Al₂O₃ (sapphire)
Band gap: 9.0 eV

SrAlSi
Band gap: 0 eV

NpAl₂
Band gap: 0 eV

CuAlBr₄
Band gap: 4.39 eV